Measured properties

Measurements on Ge2Bi2Te5 (P-3m1, powder) yield a unit cell of a = 4.3 Å.
By experiment, one obtains for EuMg2Sb2 (P-3m1, powder, trigonal CaAl2Si2-type, 300 K) a unit cell of a = 4.69 Å, c = 7.72 Å.
Measurements on Mg0.78Fe0.185Ca0.03Na0.02Si0.99Al0.005O3 (R-3) yield a unit cell of a = 4.74 Å, c = 13.57 Å.
By experiment, one obtains for Pd0.6545Au0.3455 (Fm-3m) a unit cell of a = 3.95 Å.
By experiment, one obtains for BaTm2NiO5 (Pnma) a unit cell of a = 12.2 Å, b = 5.66 Å, c = 6.97 Å, 13.4 Å³ per atom.
By experiment, one obtains for Ba5Ru2O10 (P63/mmc, 293 K) a unit cell of a = 5.96 Å, c = 18.05 Å, 16.3 Å³ per atom.
By experiment, one obtains for AmSb (Fm-3m) a unit cell of a = 6.24 Å, 30.4 Å³ per atom.
By experiment, one obtains for TiFeBi0.9Nd0.1PbO6 (P4mm, 295 K) a unit cell of a = 3.86 Å, c = 4.32 Å.
Measurements on Li4Ca(BO3)2 (Pnnm, powder) yield a unit cell of c = 3.48 Å.
Measurements on Pd0.83296Ag0.16704 (Fm-3m, film) yield a unit cell of a = 3.93 Å.
Measurements on MgCrO4 (C2/m) yield a unit cell of 12.5 Å³ per atom.
Measurements on C8H12IN3 (P-1, 140 K) yield a unit cell of 11.4 Å³ per atom.
Measurements on K2H4Pt (P42/mnm) yield a unit cell of a = 5.58 Å, c = 8.09 Å.
Measurements on Pr3CoGe2 (Pnma, polycrystal, 2 K) yield a unit cell of a = 11.9 Å, b = 4.28 Å, c = 11.32 Å.
Measurements on Mg0.75Al0.5Si0.75O3 (R-3) yield a unit cell of a = 4.76 Å, c = 13.31 Å.
Measurements on C11H11NO5Sr (P31, 243 K) yield a unit cell of a = 10.61 Å, c = 9.83 Å, 11.0 Å³ per atom.
By experiment, one obtains for Cs2PbO3 (Cmc21) a unit cell of a = 11.32 Å, b = 7.84 Å, c = 6.05 Å.
Measurements on VO2 (P21/c, monoclinic M1, 300 K) yield a unit cell of a = 5.75 Å.
By experiment, one obtains for Pu5Ir3 (I4/mcm) a unit cell of a = 11.04 Å, c = 5.61 Å, 21.4 Å³ per atom.
Measurements on C18H10Cl2O2S2 (P-1, 130 K) yield a unit cell of a = 3.86 Å, b = 8.82 Å, c = 11.23 Å.
Measurements on MnAs0.968 (P63/mmc, 297 K) yield a unit cell of a = 3.72 Å, c = 5.7 Å.
By experiment, one obtains for Sn3BrF5 (P21/c) a unit cell of 19.1 Å³ per atom.
Measurements on Rb2NaMnO4 (P21/m) yield a unit cell of a = 5.91 Å, b = 5.98 Å, c = 7.95 Å.
Measurements on KNaTe (Pnma, powder) yield a unit cell of c = 9.27 Å.
By experiment, one obtains for H3C2N2 (C2/c, 153 K) a unit cell of 9.0 Å³ per atom.
By experiment, one obtains for Mg3P2O8 (P21/c) a unit cell of 12.2 Å³ per atom.
By experiment, one obtains for LuBi2ClO4 (P4/mmm) a unit cell of a = 3.82 Å, c = 8.86 Å, 16.2 Å³ per atom.
By experiment, one obtains for C8H16CuN8Pt (P-1, 298 K) a unit cell of 10.4 Å³ per atom.
Measurements on BaTe3 (P-421m) yield a unit cell of a = 7.92 Å, c = 4.43 Å.
By experiment, one obtains for K6U5V2O23 (P21/c) a unit cell of 16.6 Å³ per atom.
Measurements on GdZnPb (P63/mmc, powder) yield a unit cell of a = 4.55 Å, c = 16.04 Å.
By experiment, one obtains for Cs2TiCu2Se4 (P42/mcm, 153 K) a unit cell of a = 5.85 Å, c = 14.23 Å, 27.1 Å³ per atom.